Band gap
- BiSeBr: 1.5 eV
- LaBr3: 5.3 eV
- Rb2ZrCl4Br2: 3.78 eV
- CdSnSBr2: 2.72 eV